For ErV₂BiO₈, the band gap is approximately 2.63 eV. What is the band gap of LaPdBi? It is 0.05 eV.